Reported measurements

| formula | unit cell, measured |
|---|---|
| Fe2P3(HO3)3 (P63/m) | a = 8.02 Å, c = 7.37 Å |
| Lu3InN (Pm-3m) | a = 4.672 Å |
| Ti4CoBi2 (I4/mcm) | c = 4.882 Å |
| Cu2Zn0.7Mg0.3SnS4 (I-4, film) | a = 5.442 Å, c = 10.929 Å |